Values from experiment

Researchers measured K3CO3F (R-3c) and found that its unit cell is a = 7.418 Å, c = 16.392 Å, 16.27 Å³ per atom.
Researchers measured Li0.12Na0.88NbO3 (Pbcm, ceramic, orthorhombic perovskite, Pbma setting, 300 K) and found that its unit cell is a = 5.557 Å, b = 15.502 Å, c = 5.497 Å.
When H2C3SN3F3 (P21/c, 120 K) is measured, the unit cell is 12.71 Å³ per atom.
Researchers measured TmTe (Fm-3m) and found that its unit cell is a = 6.366 Å.